{"formula": "YbH3CN3 (P63/m, 293 K)", "source": "lab-measured", "unit cell": "a = 5.26 Å, c = 6.67 Å, 9.99 Å³ per atom"}
{"formula": "MnCo2Ge (Fm-3m, powder, 300 K)", "source": "lab-measured", "unit cell": "a = 5.748 Å"}
{"formula": "Na3B7O12 (P-1)", "source": "lab-measured", "unit cell": "10.55 Å³ per atom"}
{"formula": "Si2Ag6O7 (C2/m)", "source": "lab-measured", "unit cell": "14.11 Å³ per atom"}
{"formula": "C2H7N7 (Pnma, 273.15 K)", "source": "lab-measured", "unit cell": "a = 13.629 Å, b = 6.6 Å, c = 7.467 Å"}
{"formula": "CoH18C4N8Cl4O4 (P21/c, 293 K)", "source": "lab-measured", "unit cell": "10.38 Å³ per atom"}
{"formula": "SrLuCuTe3 (Cmcm, 293 K)", "source": "lab-measured", "unit cell": "b = 14.388 Å"}
{"formula": "EuFe0.5Ru1.5As2 (I4/mmm)", "source": "lab-measured", "unit cell": "a = 4.122 Å, c = 11.003 Å"}
{"formula": "RbC2N7O6 (P-1, 100 K)", "source": "lab-measured", "unit cell": "13.24 Å³ per atom"}
{"formula": "Ba2Zn7F18 (P-1)", "source": "lab-measured", "unit cell": "12.68 Å³ per atom"}
{"formula": "Sc0.9Nb0.1Fe2 (P63/mmc, 300 K)", "source": "lab-measured", "unit cell": "a = 4.964 Å, c = 8.115 Å"}
{"formula": "CeCuSO (P4/nmm)", "source": "lab-measured", "unit cell": "a = 3.923 Å, c = 8.348 Å, 16.06 Å³ per atom"}
{"formula": "MnFe(NiGe)2 (P63/mmc, 300 K)", "source": "lab-measured", "unit cell": "a = 4.074 Å, c = 5.219 Å"}
{"formula": "Gd2GeB2O8 (Pbcn, 293 K)", "source": "lab-measured", "unit cell": "a = 13.506 Å, b = 4.417 Å, c = 9.302 Å, 10.67 Å³ per atom"}
{"formula": "K2PdF6 (P-3m1)", "source": "lab-measured", "unit cell": "a = 5.717 Å, c = 4.667 Å"}
{"formula": "Ca0.9La0.1Ti0.9Fe0.1O3 (Pnma)", "source": "lab-measured", "unit cell": "a = 5.45 Å, b = 7.662 Å, c = 5.4 Å"}
{"formula": "GaH6CN (Pna21, 150 K)", "source": "lab-measured", "unit cell": "a = 24.699 Å, b = 5.316 Å, c = 8.711 Å, 10.59 Å³ per atom"}
{"formula": "LaFeGe3 (I4mm, powder)", "source": "lab-measured", "unit cell": "a = 4.368 Å, c = 9.985 Å"}
{"formula": "LiPr(WO4)2 (P-1, 300 K)", "source": "lab-measured", "unit cell": "a = 7.103 Å, b = 7.356 Å, c = 7.479 Å"}
{"formula": "Ag3H4C5N7 (P-1, 293 K)", "source": "lab-measured", "unit cell": "12.47 Å³ per atom"}
{"formula": "GdTeAs (Pnma, 153 K)", "source": "lab-measured", "unit cell": "a = 7.561 Å, b = 4.051 Å, c = 9.92 Å, 25.32 Å³ per atom"}
{"formula": "Bi2S2O9 (P-1)", "source": "lab-measured", "unit cell": "13.49 Å³ per atom"}
{"formula": "AgSnSe2 (Fm-3m, 296.7 K)", "source": "lab-measured", "unit cell": "a = 5.683 Å"}
{"formula": "MnH6C6S2N4 (P21/c, 113 K)", "source": "lab-measured", "unit cell": "13.77 Å³ per atom"}